composition	value (measured) [mole fraction of CuSbS2]
InCuS2 (I-42d, polycrystal): Solubility limit of Sb in place of In in chalcopyrite CuInS2, as the mole fraction of CuSbS2, in alloys annealed at 683 K and examined at room temperature; beyond it chalcostibite CuSbS2 separates	0.059